The bandgap is 0 eV for Mo3Tc, 0 eV for NdMo6Se8, 3.28 eV for Gd2MoO6 and 0 eV for CdMo6S8.